ZnP2 (P41212) (E_g = 2.21 eV) is a semiconductor. What is the bandgap of Nb2P5? It has none, as it is a metal. CdP4 is a semiconductor. Its bandgap is 1.0 eV. The valence and conduction bands of Cu3PSe4 are separated by about 1.35 eV. It takes approximately 2.2 eV to lift an electron across the bandgap of Cu6PS5Br. For P3Pd7, the bandgap is zero. OsP2 is a semiconductor. Its bandgap is 1.2 eV. Pd5P2 is metallic, so its bandgap is 0 eV. It takes 0.17 eV to lift an electron across the bandgap of As0.72P0.28. Consider KEuPSe4, which has a bandgap of around 1.88 eV.